Ba2BiInSe5
Band gap: 1.4 eV

KBiSe2 (alloy)
Band gap: 0.84 eV

KBiFe2O5
Band gap: 1.6 eV

MgBi2O6
Band gap: 1.8 eV

holmium monobismuthide
Band gap: 0 eV

Ti4MnBi2
Band gap: 0 eV